What is the band gap of silver thioarsenite (Ag3AsS3)? It is 2.0 eV. For AgBi3S5, the band gap is approximately 0.6 eV. It takes about 0.73 eV to lift an electron across the band gap of AgTe. ZnAg has no band gap: it is a metal. Silver fluoride (AgF) has a band gap of approximately 2.8 eV. For Ag2BaGeSe4, Eg = 1.57 eV. Ag2In2SiSe6 is a semiconductor. Its band gap is approximately 1.68 eV. Take the band gap of silver bismuthate to be 0.87 eV. KAgCdS2 is known to have a band gap of around 1.92 eV. Ag2SrSiS4 possesses a band gap of approximately 2.08 eV.